Values from experiment

| formula | value [%], measured |
|---|---|
| Si (Ia-3): Volume increase when rhombohedral R8 silicon (Si-XII) turns into cubic BC8 silicon (Si-III) as the pressure is lowered through about 2 GPa (positive: BC8 has the larger volume) | 2.1 |